Rb₂Hg₆S₇
Band gap: 1.55 eV

CdSc₂S₄
Band gap: 2.3 eV

HgGa₂S₄
Band gap: 2.84 eV

CsEuAsS₃
Band gap: 2.0 eV